## Co3Sn2S2 (R-3m, for spin waves along c, at 8 K, by inelastic neutron scattering, on co-aligned single crystals)
Measured results
spin stiffness: 237 meV Å²